The energy gap of ScV₆Sn₆ is 0 eV, as it is metallic.

What is the energy gap of Mg(ScS₂)₂? It is around 3.0 eV.

KSc(SeO₃)₂ has a 5.4 eV energy gap.

Ru₂Sc is a metallic conductor, and has no energy gap.

The conduction band of Ba₃Sc₂Cu₂S₂O₅ lies 3.27 eV above its valence band.

What is the energy gap of scandium digermanide (ScGe₂)? It has none, as it is a metal.